Band gap
- Li3CaMnN3: 1.19 eV
- CaFeSeO (Pnma): 1.83 eV
- calcium lanthanum sulphide (CaLa2S4): 2.7 eV
- ScCuCa0.01O2: 3.91 eV
- cadmium selenogallate (CdGa2Se4): 2.43 eV
- Cd0.45Mg0.55Se: 2.82 eV
- LaCd3P3: 0.73 eV
- cadmium diarsenide: 1.0 eV
- cadmium difluoride: 8.0 eV
- CsCdYSe3: 2.54 eV